Table 6. Bandgap of some solids
Material	$E_g$ (eV)
CaFeSeO (Pnma)	1.83
Sn2SbS1.8Se0.2I3	1.6